Consider Y4Si3S12, which has a band gap of about 2.5 eV.

Li0.6Ag0.4GaS2 ($E_g$ = 3.4 eV) is a wide-gap material.